Take the bandgap of KSbP2S6 to be about 2.9 eV. The valence and conduction bands of sodium manganese orthophosphate (NaMnPO4) are separated by around 5.18 eV. How wide is the bandgap in silver thiophosphate (Ag3PS4)? It's around 2.43 eV. Take the bandgap of Ga1.04In0.96P2 to be around 1.9 eV.